Band gap
- CeMg: 0 eV
- MgCu₂O₃: 1.0 eV